BiCuSO has a bandgap of 1.07 eV. Bi2Zr2O7 has a wider bandgap (2.27 eV) than Eu(MgBi)2 (0.3 eV). The bandgap in Bi0.5Y0.5VO4 amounts to 2.7 eV. Bi3Re3O11 is metallic, so its bandgap is 0 eV. Bi2K has a bandgap of 0 eV. It is a metal. PbBi4Te7 is characterized by a bandgap of 0.2 eV. Bi2Ir is a metal, with no bandgap. Li3Bi is known to have a bandgap of 0.7 eV. For Bi4B2O9, the bandgap is about 3.02 eV.